BaFMgBi exhibits a bandgap of approximately 0.9 eV.

The valence and conduction bands of Ba2ThS6 are separated by about 2.46 eV.

With a bandgap of 2.3 eV, BaY2NiO5 is a semiconductor.

With a bandgap of 3.27 eV, Ba3Sc2Cu2S2O5 is a wide-gap material.

The bandgap of Ba5Nb4O15 is about 3.8 eV.

BaGa2Sb2 is a narrow-gap material whose bandgap is approximately 0.35 eV.

The bandgap in Ba4In8Sb16 amounts to approximately 0.1 eV.

Ag2BaSiSe4 is known to have a bandgap of 1.83 eV.

BaHgSnSe4 is a semiconductor. Its bandgap is around 1.98 eV.

The valence and conduction bands of Ba3Si6O12N2 are separated by 5.25 eV.